The band gap of UPt2Sn is 0 eV, as it is metallic. For BaSn(PO4)2, the band gap is 3.65 eV. The band gap in Sn3Se5S amounts to 1.41 eV. AuSn2 is metallic, so its band gap is 0 eV. What is the band gap of CsSnIBr2? It is around 1.65 eV. Cs2SnI0.43Cl5.57's band gap is approximately 3.32 eV. Lead tetrafluorostannate (PbSnF4) (E_g = 3.5 eV) is a wide-gap material. How wide is the band gap in InCuSnS4? It's 1.52 eV. For Sn2SbS1.8Se0.2I3, E_g = 1.6 eV. Another example is K3AgSn3Se8, with a band gap of about 1.8 eV.